| Compound | Bandgap (eV) |
|---|---|
| CeRhSi2 | 0 |
| Ru2Si3 (orthorhombic) | 1.08 |
| CeCoSi3 | 0 |
| Zr5Si3 | 0 |